NiMn is a metal (Eg = 0 eV). The band gap in Cu2MnGeS4 amounts to 2.21 eV. The valence and conduction bands of BaMn2Sb2 are separated by about 0.41 eV. The conduction band of Cd0.95Mn0.05Te lies 1.66 eV above its valence band. Mn3Ga is a metal, with no band gap. Manganese (Mn) has no band gap: it is a metal. The band gap of AuMn is 0 eV, as it is metallic. The band gap in Mn3As2H26S8N10 amounts to 2.46 eV. MnTa3S6 has a band gap of 0 eV. It is a metal. MnP4 (C2/c) (Eg = 0.28 eV) is a narrow-gap material.